Energy gap
- Sn7Ru3: 0 eV
- SrRu4Sb12: 0 eV
- RuS1.95: 1.36 eV
- RuS2: 1.3 eV